| Compound | $E_g$ (eV) |
|---|---|
| CaMnGe2O6 | 3.44 |
| calcium titanium trioxide (CaTiO3) | 3.5 |
| Ca2Os2O7 | 0.24 |
| Ca2Al3Si4 | 0 |